The band gap is 2.7 eV for NaYbS₂, 0 eV for YbOs₄Sb₁₂, 0 eV for YbCuGe, 0 eV for YbGa₅Co, 2.5 eV for ZnYb₂S₄, 3.66 eV for Lu0.5Yb0.5VO4, 5.0 eV for ytterbium orthoaluminate (YbAlO₃), 2.5 eV for CdYb₂S₄, 0 eV for YbNi₄As₂ and 0 eV for ytterbium trialuminide.